What is the forbidden gap of RbCdCO₃F? It is approximately 5.35 eV. Consider C (diamond), which has a forbidden gap of about 5.47 eV. LaPt₂B₂C has no forbidden gap: it is a metal. The forbidden gap of W₂C is 0 eV, as it is metallic. What is the forbidden gap of YC₂? It has none, as it is a metal. YbNi₂B₂C is a metal, with no forbidden gap. K₂PdC₂ possesses a forbidden gap of 2.55 eV. Mo₃C₂ has a forbidden gap of 0 eV. It is a metal. It takes 3.83 eV to lift an electron across the forbidden gap of C₂H₈CdI₂N₄S₂. C₆Li has no forbidden gap: it is a metal.